Experiment gives C4H3Br2 (P-1, 297 K) a unit cell of 15.02 Å³ per atom. Experiment gives Ni1Ge0.976Al0.024 (Pnma) a unit cell of a = 5.389 Å, b = 3.438 Å, c = 5.815 Å.